Some typical values of the bandgap are 2.33 eV for Pb3.0SBr2.6I1.5, 2.53 eV for CsPbBr1.8Cl1.2, 2.41 eV for CsPbBr2.4Cl0.6, 3.4 eV for tin(II) bromide (SnBr2), 1.64 eV for caesium silver antimony bromide, 1.84 eV for BiOBr0.625I0.375, 7.6 eV for lithium bromide (LiBr), 3.51 eV for RbPb2Br5, 0.62 eV for bismuth tellurobromide and 3.08 eV for RbSn2Br5.